Table 8. Band gap of some solids
Material	Eg (eV)
trinickel boride (Ni3B)	0
CuBS2	3.61